Experimental results

In the laboratory, CuTe (Pmmn, vulcanite, orthorhombic Pmmn) shows a unit cell of a = 3.154 Å, b = 4.093 Å, c = 6.962 Å.